Band gap
- cobalt digermanide: 0 eV
- Ca3Co4Sn13: 0 eV
- cobalt(II) chloride (CoCl2): 3.35 eV
- cobalt triantimonide (CoSb3): 0.23 eV
- cobalt diphosphide (CoP2): 0.34 eV
- Y2Co17: 0 eV
- La2Co2Se2O3: 1.4 eV
- dicobalt boride (Co2B): 0 eV
- NdCoAsO: 0 eV
- bismuth cobaltite (BiCoO3): 1.7 eV